Rb2ZrCl4Br2
Energy gap: 3.78 eV

Hg3Zr
Energy gap: 0 eV

Zr2Ir
Energy gap: 0 eV

IrSiZr
Energy gap: 0 eV